## GdAl2 (Fd-3m, roughly)
Measured results
Curie temperature: 170 K

## CoCr2O4 (Fd-3m, from the heat capacity, on a polycrystal)
Measured results
Curie temperature: 94 K

## Bi2NiMnO6 (C2, by SQUID magnetometry, on a polycrystal)
Measured results
Curie temperature: 140 K

## MnAlGe (P4/nmm, roughly, by magnetometry, on a single crystal)
Measured results
Curie temperature: 503 K

## Fe5SiB2 (I4/mcm)
Measured results
Curie temperature: 784 K

## Mn2VGa (Fm-3m, on a polycrystal)
Measured results
Curie temperature: 783 K

## MnRhP (P-62m, roughly, by magnetometry, on a single crystal)
Measured results
Curie temperature: 375 K

## NdRu4Sb12 (Im-3, of the Nd moments, for Nd)
Measured results
Curie temperature: 1.3 K